RuGa2
Forbidden gap: 0.42 eV

ZrNi2Ga
Forbidden gap: 0 eV

Ge0.969Ga0.026Mo0.005O2
Forbidden gap: 4.6 eV

KGaSnS4
Forbidden gap: 2.1 eV